SrB4O7 exhibits an energy gap of about 10.33 eV.

BaTi4O9 (Eg = 3.7 eV) is a wide-gap material.